Consider Ca₅As₂(NH)₂, which has a band gap of around 2.01 eV. AgAsSe₂'s band gap is 0.9 eV. ZrRuAs has no band gap: it is a metal. For zinc diarsenide, the band gap is 0.92 eV.